Measured properties

[measured] Li0.95Mg0.05 (Im-3m, 298 K): elastic constant C11 = 15.3 GPa
[measured] NaI (Fm-3m, 300 K): elastic constant C11 = 30.07 GPa
[measured] SiO2 (C2/c): elastic constant C11 = 160.8 GPa
[measured] Ru (P63/mmc): elastic constant C11 = 563 GPa
[measured] Mg2Sn (Fm-3m): elastic constant C11 = 82.4 GPa
[measured] EuO (Fm-3m): elastic constant C11 = 190 GPa
[measured] AlPO4 (P3121): elastic constant C11 = 64.9 GPa
[measured] LaRu4Sb12 (Im-3, 77 K): elastic constant C11 = 167.6 GPa
[measured] MgCO3 (R-3c): elastic constant C11 = 259 GPa
[measured] BeTe (F-43m, film): elastic constant C11 = 89 GPa
[measured] LiF (Fm-3m, 298 K): elastic constant C11 = 114.4 GPa
[measured] NaClO3 (P213, at 298 K, by ultrasonic pulse superposition, on a single crystal): elastic constant C11 = 49 GPa
[measured] Y2Ti2O7 (Fd-3m): elastic constant C11 = 329.5 GPa
[measured] MgCO3 (R-3c): elastic constant C11 = 260.3 GPa
[measured] Ta0.904W0.096 (Im-3m, 298 K): elastic constant C11 = 285.8 GPa
[measured] FeS2 (Pa-3, 300 K): elastic constant C11 = 381.8 GPa
[measured] GaSb (F-43m, 300 K): elastic constant C11 = 88.34 GPa
[measured] ZnP2 (P41212): elastic constant C11 = 102.1 GPa
[measured] InSb (F-43m, 300 K): elastic constant C11 = 66.69 GPa
[measured] Hf (P63/mmc): elastic constant C11 = 190.1 GPa
[measured] Fe4.95Ga1.05 (Im-3m): elastic constant C11 = 192.4 GPa
[measured] Er (P63/mmc, 295 K): elastic constant C11 = 84.1 GPa
[measured] YNi2B2C (I4/mmm, 77 K): elastic constant C11 = 279.4 GPa
[measured] Pu0.98Ga0.02 (Fm-3m): elastic constant C11 = 35.3 GPa